Experimental results

Pd (Fm-3m, 300 K) by measurement -> elastic constant C44 71.73 GPa
Ru (P63/mmc) by measurement -> elastic constant C44 189.1 GPa
Fe81Ga19 (Im-3m) by measurement -> elastic constant C44 123.9 GPa
Ca0.96Na0.02Mg0.93Fe0.03Cr0.02Si2O6 (C2/c, 298 K) by measurement -> elastic constant C44 78.9 GPa
Ca0.9988Sr0.0012CO3 (Pnma) by measurement -> elastic constant C44 39.8 GPa
RuO2 (Pa-3) by measurement -> elastic constant C44 144 GPa
Ge3Pb5O11 (P3, 298 K) by measurement -> elastic constant C44 22.4 GPa
LaAg (Pm-3m, 270 K) by measurement -> elastic constant C44 20.9 GPa